The band gap in Na3InP2 amounts to about 1.37 eV.

Consider osmium tetraphosphide (OsP4), which has a band gap of about 0.4 eV.

With a band gap of approximately 2.08 eV, CsPbPSe4 is a semiconductor.

Tricadmium diphosphide is a semiconductor. Its band gap is 0.55 eV.

Going from silicon phosphide to thallium tetrathiophosphate (Tl3PS4), the band gap rises from 1.71 eV to 2.2 eV.

Cs2InP2S7 is a wide-gap material whose band gap is about 3.24 eV.

Magnesium silicon phosphide (MgSiP2) (E_g = 2.03 eV) is a semiconductor.

Consider KB3P2S10, which has a band gap of 3.49 eV.

The band gap of thorium monophosphide (ThP) is 0 eV, as it is metallic.